compound	value (experimental) [at.% Cr]
Ir (Fm-3m, polycrystal): Solubility limit of Cr in fcc Ir: the greatest Cr content at which the alloy stays single-phase fcc before an hcp phase appears, nearly independent of annealing temperature	28